What is the band gap of Sr3Ti2O7? It is approximately 3.2 eV.

Ca3Ti2O7 has a 3.94 eV band gap.